The valence and conduction bands of Cu2Ga2.4ZnS5.6 are separated by 2.3 eV. The conduction band of Li2Ga2GeS6 lies around 3.51 eV above its valence band.